| Compound | E_g (eV) |
|---|---|
| Ba4Ga4SnSe12 | 2.16 |
| La2PbSe4 | 1.26 |
| Cu2BaSnSe4 | 1.72 |
| CuGaS1.5Se0.5 | 2.29 |